Reported measurements

CoH16C4N2Cl4 (P21/c, 320 K) | lab-measured | unit cell 12.09 Å³ per atom
C6H6N5Cl (P21, 298 K) | lab-measured | unit cell 11.12 Å³ per atom
Zn2P2H12O11 (P-1) | lab-measured | unit cell 10.13 Å³ per atom
LuOBr (P4/nmm) | lab-measured | unit cell a = 3.765 Å, c = 8.354 Å
PH9C6NClO4 (P21/c, 292 K) | lab-measured | unit cell 10.13 Å³ per atom
Ba3FeRu2O9 (P63/mmc, powder, 6H hexagonal perovskite, 300 K) | lab-measured | unit cell a = 5.731 Å, c = 14.077 Å
ScSnPt (P-62c) | lab-measured | unit cell a = 7.384 Å, c = 7.295 Å, 19.13 Å³ per atom
Li4Ca(BO3)2 (Pnnm, powder) | lab-measured | unit cell a = 8.095 Å
Ti0.908Nb0.2Al0.892 (P4/mmm) | lab-measured | unit cell c = 4.06 Å
ZnAs (Pbca) | lab-measured | unit cell a = 5.677 Å, b = 7.28 Å, c = 7.559 Å
CsUClO3 (P21/m, 296 K) | lab-measured | unit cell 22.59 Å³ per atom
Mn2B0.988 (Fddd) | lab-measured | unit cell a = 4.208 Å
Na3FeS3 (P21/c) | lab-measured | unit cell 22.30 Å³ per atom
In2Ge6H16C4N4O15 (P-1, 296 K) | lab-measured | unit cell 10.82 Å³ per atom
EuFe2As1.68P0.32 (I4/mmm, 300 K) | lab-measured | unit cell a = 3.89 Å, c = 11.93 Å
Cu0.58In0.12Sn0.30 (P63/mmc, hexagonal eta, NiAs/Ni2In-type, 300 K) | lab-measured | unit cell a = 4.237 Å, c = 5.133 Å
FeSe2 (Pa-3) | lab-measured | unit cell a = 5.783 Å
K2TeCl6 (Fm-3m) | lab-measured | unit cell a = 10.14 Å, 28.96 Å³ per atom
Pr4CdNi (F-43m, powder) | lab-measured | unit cell a = 13.902 Å
Bi1.00Pb0.01S0.56Se0.01Te0.43 (P-3m1) | lab-measured | unit cell a = 4.248 Å, c = 23.075 Å
Ca2FeCoO5 (Pbcm, 293 K) | lab-measured | unit cell a = 5.367 Å, b = 11.107 Å, c = 14.779 Å, 12.24 Å³ per atom
Pr2Fe17 (R-3m) | lab-measured | unit cell a = 8.584 Å, c = 12.462 Å, 13.95 Å³ per atom
PdSbSe (P213) | lab-measured | unit cell a = 6.324 Å
Sc2O3 (Ia-3) | lab-measured | unit cell a = 9.72 Å, 11.48 Å³ per atom